composition & method & unit cell \\
\hline
CrBr2 (C2/m, monoclinic ribbon-chain layered, distorted CdI2-type, 300 K) & experiment & a = 7.13 Å, b = 3.64 Å, c = 6.26 Å \\
Li2Pd (P6/mmm) & experiment & a = 4.23 Å, c = 2.73 Å \\
C3H6O5N4 (P21/c, 103 K) & experiment & 9.2 Å³ per atom \\
Cu3Au (Fm-3m) & experiment & a = 3.75 Å \\
Eu0.95Ca2.05InGe2.73Sn1.27 (Pnma, orthorhombic, (Eu,Ca)3In2Ge3 type, 300 K) & experiment & a = 7.51 Å, b = 4.5 Å, c = 23.85 Å \\
NaCr(SiO3)2 (C2/c, 297 K) & experiment & a = 9.58 Å, b = 8.72 Å, c = 5.27 Å \\
Nd3TaO7 (C2221, 298 K) & experiment & a = 7.61 Å, b = 10.82 Å, c = 7.68 Å, 14.4 Å³ per atom \\
CaCd2Sb2 (P-3m1) & experiment & a = 4.65 Å, c = 7.6 Å, 28.4 Å³ per atom \\
TmAl2 (Fd-3m) & experiment & a = 7.78 Å \\
BaZn2Ge2 (I4/mmm) & experiment & a = 4.53 Å, c = 10.55 Å \\
C4H5ON2ICl (P21/c, 294 K) & experiment & 13.7 Å³ per atom \\
CuH18C6S2N4O12 (P21/c, 298 K) & experiment & 10.1 Å³ per atom \\
YCo2 (Fd-3m) & experiment & a = 7.21 Å, 15.6 Å³ per atom \\
Eu3Ag2Ge2Se8 (I-43d, 300 K) & experiment & a = 14.59 Å \\
C2H4ON4 (P21/c, 100 K) & experiment & 10.0 Å³ per atom \\
Ca3AsN (Pnma) & experiment & a = 6.72 Å, b = 9.53 Å, c = 6.72 Å, 21.5 Å³ per atom \\
Ba2CaC6N6O6 (R-3, 153 K) & experiment & a = 7.06 Å, c = 17.98 Å, 12.3 Å³ per atom \\
Ho2HgO4 (C2/m) & experiment & 14.8 Å³ per atom \\
NiH14SO11 (P212121) & experiment & a = 6.76 Å, b = 11.77 Å, c = 12.02 Å, 8.9 Å³ per atom \\
Al3Ti (I4/mmm) & experiment & a = 3.85 Å, c = 8.58 Å \\
UBCO5 (Pnma, 100 K) & experiment & a = 6.84 Å, b = 8.43 Å, c = 10.35 Å, 18.7 Å³ per atom \\
Ga9Rh2 (Pc) & experiment & c = 8.78 Å \\
ZrP (P63/mmc, powder) & experiment & a = 3.68 Å, c = 12.55 Å \\
La2InSi2 (Pbam) & experiment & a = 7.62 Å, b = 14.94 Å, c = 4.42 Å \\